Experimental results

Cs2HgSe2(H2O)2 (Cccm, powder, diffuse reflectance) by measurement -> band gap 2.4 eV
Ti0.96Bi0.04O2 (I41/amd, diffuse reflectance edge) by measurement -> band gap 2.8 eV
In2Ga3N5 (P63mc, optical transmission) by measurement -> band gap 2.0 eV
BiSeI (Pnma, optical measurement) by measurement -> band gap 1.3 eV
Zn0.94Co0.06S (P63mc, nanostructure, UV-Vis) by measurement -> band gap 3.4 eV
SrZn2P2 (P-3m1, film, ellipsometry) by measurement -> band gap 1.5 eV
Sn0.60Ge0.40Se (Pnma, nanostructure, diffuse reflectance) by measurement -> band gap 1.0 eV
Gd2O3 (Ia-3, at an unstated temperature) by measurement -> band gap 5.4 eV
InAs0.65P0.35 (F-43m, optical absorption edge from transmission) by measurement -> band gap 0.6 eV
Al2ZnS4 (Fd-3m, optical absorption edge (indirect gap), 300 K) by measurement -> band gap 3.5 eV
TiO2 (P42/mnm, nanostructure, rutile, UV-Vis diffuse reflectance) by measurement -> band gap 3.0 eV
Bi0.3Sb1.7Te3 (R-3m, Goldsmid-Sharp estimate from the measured Seebeck maximum) by measurement -> band gap 0.2 eV
Cu2HgSnS4 (I-42m, powder, UV/Vis/NIR diffuse reflectance) by measurement -> band gap 0.8 eV
Al0.826In0.174N (P63mc, film, spectroscopic ellipsometry, in the basal plane, 300 K) by measurement -> band gap 4.3 eV
Pr2TeO2 (I4/mmm, powder, diffuse reflectance) by measurement -> band gap 2.6 eV
MnO (Fm-3m) by measurement -> band gap 3.6 eV